{"formula": "BaMnGe (P4/nmm, powder)", "source": "lab-measured", "unit cell": "a = 4.507 Å"}
{"formula": "C6H8N2O3 (C2/c, 298 K)", "source": "lab-measured", "unit cell": "a = 18.747 Å, b = 3.813 Å, c = 20.481 Å"}
{"formula": "BaH6C2SNO5 (P-1, 293 K)", "source": "lab-measured", "unit cell": "12.58 Å³ per atom"}
{"formula": "PbTiO3 (P4mm, ceramic, tetragonal perovskite)", "source": "lab-measured", "unit cell": "a = 3.897 Å"}
{"formula": "BaEu2ZnO5 (Pnma, powder, orthorhombic green phase (BaY2CuO5 type), (Pbnm setting)", "source": "lab-measured", "unit cell": "a = 7.179 Å, b = 12.536 Å, c = 5.791 Å"}
{"formula": "TiFe0.9Al0.1 (Pm-3m)", "source": "lab-measured", "unit cell": "a = 2.989 Å"}
{"formula": "CuGaS2 (I-42d, nanostructure)", "source": "lab-measured", "unit cell": "a = 5.349 Å, c = 10.47 Å"}
{"formula": "RbNa2Ge17 (Fd-3m)", "source": "lab-measured", "unit cell": "a = 15.486 Å, 23.21 Å³ per atom"}
{"formula": "Ta2FeB2 (P4/mbm, powder)", "source": "lab-measured", "unit cell": "a = 5.862 Å, c = 3.276 Å"}
{"formula": "Co3P2O8 (P21/c, powder, farringtonite-type monoclinic, P21/c setting)", "source": "lab-measured", "unit cell": "a = 5.063 Å, b = 8.361 Å, c = 8.788 Å"}
{"formula": "BI3 (P63/m)", "source": "lab-measured", "unit cell": "a = 6.991 Å, c = 7.364 Å, 38.96 Å³ per atom"}
{"formula": "CuBr2 (C2/m)", "source": "lab-measured", "unit cell": "a = 7.21 Å, b = 3.47 Å, c = 7.05 Å"}
{"formula": "CsYbSe2 (P63/mmc, 298 K)", "source": "lab-measured", "unit cell": "a = 4.148 Å"}
{"formula": "SmLaNi7 (P63/mmc, hexagonal 2H, Ce2Ni7-type)", "source": "lab-measured", "unit cell": "a = 5.025 Å, c = 24.464 Å"}
{"formula": "Xe (Fm-3m)", "source": "lab-measured", "unit cell": "a = 6.132 Å"}
{"formula": "Rh3Pb2Se2 (R-3m)", "source": "lab-measured", "unit cell": "a = 5.724 Å"}